CsSnBr2.01Cl0.99 is a semiconductor with a band gap of about 2.1 eV.

For BiBr0.5I0.5, the band gap is 0.1 eV.